Experimental results

Measurements on C4H6S4Tc (C2/m, 293 K) yield a unit cell of 14.1 Å³ per atom.
Measurements on YTaN2O (Pnma) yield a unit cell of a = 5.67 Å, b = 7.87 Å, c = 5.54 Å.
Measurements on Li0.75Mn0.125TaO3 (R3c, 298 K) yield a unit cell of a = 5.18 Å, c = 13.76 Å.
By experiment, one obtains for C10H10FeN4O10 (P-1, 298 K) a unit cell of a = 4.93 Å, b = 6.43 Å, c = 12.28 Å.
By experiment, one obtains for Li2AlB5O10 (P21/c, 295 K) a unit cell of 10.3 Å³ per atom.
By experiment, one obtains for AgPH15C6N3F6 (P-1, 150 K) a unit cell of 9.0 Å³ per atom.
Measurements on NbCoSn (F-43m) yield a unit cell of a = 5.95 Å, 17.6 Å³ per atom.
Measurements on Ag0.8Ge0.2 (P63/mmc) yield a unit cell of a = 2.89 Å, c = 4.72 Å.
Measurements on N2H12ZnC6O8S3 (P21, 291 K) yield a unit cell of 10.4 Å³ per atom.
Measurements on Ce4Mo2O11 (P42/n, 294 K) yield a unit cell of a = 12.91 Å, c = 5.62 Å, 13.8 Å³ per atom.
By experiment, one obtains for GdMnGe (Pnma) a unit cell of a = 7.14 Å, b = 4.17 Å, c = 8.2 Å, 20.3 Å³ per atom.
By experiment, one obtains for Nd10Se19 (P42/n) a unit cell of a = 9.25 Å, c = 16.79 Å, 24.8 Å³ per atom.
By experiment, one obtains for Ge3N4 (Fd-3m, powder) a unit cell of a = 8.21 Å.
Measurements on C12H12F3NO3S (P1, 293 K) yield a unit cell of 10.4 Å³ per atom.
By experiment, one obtains for Zn2P2H12O11 (P-1) a unit cell of 10.1 Å³ per atom.
Measurements on Ba0.9Sr0.1MnO3 (R-3m, 9R rhombohedral perovskite, 300 K) yield a unit cell of a = 5.64 Å, c = 20.9 Å.
By experiment, one obtains for LuFe2O4 (C2/m, powder) a unit cell of a = 5.96 Å, b = 3.44 Å, c = 8.64 Å.
By experiment, one obtains for C9H8BrNO2 (P-1, 296 K) a unit cell of 11.1 Å³ per atom.
Measurements on C11H7ClN4O (P-1, 120 K) yield a unit cell of 10.9 Å³ per atom.
By experiment, one obtains for Dy4NiMg (F-43m) a unit cell of a = 13.55 Å.
Measurements on CaCu3Co4O12 (Im-3) yield a unit cell of a = 7.12 Å.
By experiment, one obtains for YB2 (P6/mmm) a unit cell of a = 3.3 Å, c = 3.85 Å, 12.1 Å³ per atom.
Measurements on Fe3Sn0.95Si0.05 (P63/mmc) yield a unit cell of a = 5.46 Å, c = 4.35 Å.
Measurements on Sr(FeP)2 (I4/mmm) yield a unit cell of a = 3.83 Å, c = 11.61 Å.